The bandgap in PrFeO3 amounts to 1.99 eV. For PrFe4P12, the bandgap is zero. PrSi2 has no bandgap: it is a metal. PrPt3Si has no bandgap: it is a metal.